| compound | unit cell, experimental |
|---|---|
| Ca3Cd8Pt4 (Fm-3m, 293 K) | a = 13.51 Å, 20.5 Å³ per atom |
| NaBF4 (Cmcm) | a = 6.84 Å, b = 6.26 Å, c = 6.79 Å, 12.1 Å³ per atom |
| K3Sb (Fm-3m, powder) | a = 8.49 Å |
| EuV2IO9 (Pbcm, 100 K) | a = 6.93 Å, b = 14.26 Å, c = 7.17 Å, 13.6 Å³ per atom |
| Bi4RuBr2 (C2/m) | b = 6.64 Å |
| NaP2H5O8 (P21/c) | 10.8 Å³ per atom |
| CuBr2 (C2/m, 293 K) | 25.6 Å³ per atom |
| KLaS2 (R-3m) | a = 4.26 Å |
| NdP5O14 (P21/c, 240 K) | 12.8 Å³ per atom |
| YbCuBi (P63mc, powder) | a = 4.58 Å, c = 7.86 Å |
| Ca2MnGaO5 (Pnma, powder) | b = 15.33 Å |
| SiSbTe3 (R-3, 293 K) | a = 7.17 Å, c = 21.19 Å |